| Material | Band-gap energy (eV) |
|---|---|
| Li₂GeTeO₆ | 4.65 |
| Pb₃MgNb₂O₉ | 3.41 |